CeZn
Bandgap: 0 eV

La2TiZnO6
Bandgap: 3.9 eV

Zn(OH)F
Bandgap: 3.6 eV

K2ZnSe2
Bandgap: 3.4 eV